Band gap
- strontium chromate(VI): 2.44 eV
- erbium orthochromite: 3.28 eV
- chromium orthovanadate: 2.6 eV
- Cr3Os: 0 eV
- Cr5B3: 0 eV
- CeCrB4: 0 eV